Measured properties

[measured] P (Cmce, black phosphorus, along b): hole mass = 0.28 m_e
[measured] ZnSe (F-43m, heavy holes): hole mass = 0.57 m_e
[measured] Pb0.86Sn0.14Se (Fm-3m, transverse, 4.2 K): hole mass = 0.011 m_e
[measured] InAs (F-43m, light holes): hole mass = 0.027 m_e
[measured] ZnAs2 (P21/c): hole mass = 0.89 m_e
[measured] WSe2 (P63/mmc, monolayer, single layer): hole mass = 0.54 m_e
[measured] InSb (F-43m, heavy holes): hole mass = 0.26 m_e
[measured] Sb2Te3 (R-3m, film, along c): hole mass = 1.8 m_e
[measured] PbSe (Fm-3m, transverse, 4.2 K): hole mass = 0.031 m_e